CaSb₂ has no band gap: it is a metal.

Consider NaSb, which has a band gap of around 0.82 eV.

Take the band gap of Li₃Sb (hexagonal) to be 1.0 eV.

Ca(ZnSb)₂ is a narrow-gap material with a band gap of 0.26 eV.

TaSb₂ is a metal, with no band gap.

For CuSbPbS1.5Se1.5, the band gap is around 1.06 eV.

InSbMoO₆ is known to have a band gap of 2.9 eV.

The conduction band of AlSb lies 1.6 eV above its valence band.

With a band gap of 2.1 eV, Bi1.5Sb0.5YO4Cl is a semiconductor.

For BiSnSbO₆, the band gap is 2.83 eV.